CuAl0.75Ga0.25O2 has a band gap of 3.17 eV. It takes 1.78 eV to lift an electron across the band gap of Bi4BrI3O4.